Table 3. Band-gap energy of some solids
Material	E_g (eV)
thallium lead triiodide (TlPbI3)	2.3
Tl3TaS4	2.6
Tl2SnTe5	0.25
thallium monosulfide	0.9
TlBiP2S6	1.81
TlMo6Se8	0
Cu2Tl2SnS4	1.4
TlPb2Br0.5I4.5	2.39
thulium(II) telluride (TmTe)	0.3
thulia (Tm2O3)	5.4